GaTe (C2/m, monoclinic layered, 300 K) was studied experimentally, and its highest zone-centre phonon equals 280 cm⁻¹.
As measured, NaFeAs (P4/nmm) is found to have a highest zone-centre phonon of 281 cm⁻¹.
Cu2ZnSnSe4 (I-4, powder) was studied experimentally, and its highest zone-centre phonon equals 236 cm⁻¹.
As measured, In0.53Ga0.47As (F-43m) is found to have a highest zone-centre phonon of 254 cm⁻¹.
As measured, CdGa2Te4 (I-4) is found to have a highest zone-centre phonon of 234 cm⁻¹.
As measured, AlV4S8 (F-43m, 295 K) is found to have a highest zone-centre phonon of 443 cm⁻¹.
KHF2 (I4/mcm) was studied experimentally, and its highest zone-centre phonon equals 1450 cm⁻¹.
Hf0.481Zr0.519SiO4 (I41/amd) was studied experimentally, and its highest zone-centre phonon equals 1010 cm⁻¹.
Si7Ge3 (Fd-3m) was studied experimentally, and its highest zone-centre phonon equals 499 cm⁻¹.
Ba2MgWO6 (Fm-3m, powder) was studied experimentally, and its highest zone-centre phonon equals 812 cm⁻¹.
TbInO3 (P63cm, hexagonal ferroelectric, 20 K) was studied experimentally, and its highest zone-centre phonon equals 610 cm⁻¹.
TiCoSb (F-43m, half-Heusler, 300 K) was studied experimentally, and its highest zone-centre phonon equals 264 cm⁻¹.
Rb2PtC2 (P-3m1, powder) was studied experimentally, and its highest zone-centre phonon equals 1830 cm⁻¹.
KC8 (Fddd) was studied experimentally, and its highest zone-centre phonon equals 1520 cm⁻¹.
C2H9N4O4P (Cc, powder) was studied experimentally, and its highest zone-centre phonon equals 3410 cm⁻¹.
As measured, AgGaSe2 (I-42d, by infrared spectroscopy) is found to have a highest zone-centre phonon of 252 cm⁻¹.
As measured, Ta3Se12I (P-421c, 90 K) is found to have a highest zone-centre phonon of 294 cm⁻¹.
As measured, GeO2 (P3221, powder) is found to have a highest zone-centre phonon of 960 cm⁻¹.
Zn2GeO4 (R-3) was studied experimentally, and its highest zone-centre phonon equals 802 cm⁻¹.
As measured, YTaO4 (C2/c, powder) is found to have a highest zone-centre phonon of 825 cm⁻¹.
BeTe (F-43m, film) was studied experimentally, and its highest zone-centre phonon equals 461 cm⁻¹.
As measured, Bi (R-3m, rhombohedral (A7)) is found to have a highest zone-centre phonon of 98 cm⁻¹.
As measured, Cs2WO1.08Cl4.92 (Fm-3m, 295 K) is found to have a highest zone-centre phonon of 960 cm⁻¹.
RbPbCO3F (P-6m2, powder) was studied experimentally, and its highest zone-centre phonon equals 1410 cm⁻¹.
Sr2Fe0.5Ni0.5TeO6 (C2/m) was studied experimentally, and its highest zone-centre phonon equals 755 cm⁻¹.
As measured, Sr2ScFeO5 (Ima2, powder, 295 K) is found to have a highest zone-centre phonon of 697 cm⁻¹.
Fe2O3 (R-3c, film, corundum) was studied experimentally, and its highest zone-centre phonon equals 615 cm⁻¹.
FeWO4 (P2/c, powder) was studied experimentally, and its highest zone-centre phonon equals 878 cm⁻¹.
As measured, Cs2O2 (Immm, by Raman scattering) is found to have a highest zone-centre phonon of 742 cm⁻¹.
As measured, InAs (F-43m, polycrystal) is found to have a highest zone-centre phonon of 215 cm⁻¹.
ZrSiO4 (I41/amd, zircon, tetragonal) was studied experimentally, and its highest zone-centre phonon equals 1010 cm⁻¹.
KNbO3 (Amm2, ceramic, orthorhombic perovskite, 300 K) was studied experimentally, and its highest zone-centre phonon equals 602 cm⁻¹.